Magnesium silver antimonide (MgAgSb) and CsAgTeS3 have forbidden gaps of 0.16 and 2.4 eV, respectively. The valence and conduction bands of AgYSiS4 are separated by around 3.18 eV. K2Ag2GeSe4 is a semiconductor with a forbidden gap of 2.0 eV. The valence and conduction bands of AgZnPS4 are separated by 2.76 eV. Cu0.68Ag0.3InTe2 is known to have a forbidden gap of 0.9 eV. Another example is AgTlTe2, with a forbidden gap of 0.6 eV. Silver niobium oxide (Eg = 2.8 eV) is a semiconductor. Ag0.5In0.5ZnS2 has a forbidden gap of 1.95 eV. The forbidden gap of Ag0.25Zn0.75 is 0 eV, as it is metallic.